Ce₂IrIn₈ is a metal ($E_g$ = 0 eV). IrP₂ is characterized by a forbidden gap of about 1.1 eV.